SrGe₃ is metallic, so its bandgap is 0 eV. Sr₂ZnSn₂OS₆ possesses a bandgap of 3.52 eV. SrZnSnS₄ is a semiconductor whose bandgap is about 2.83 eV. SrFe₂P₂ is metallic, so its bandgap is 0 eV. Sr₂InO₃CuSe is a semiconductor whose bandgap is 1.88 eV. What is the bandgap of Bi₃Sr? It has none, as it is a metal.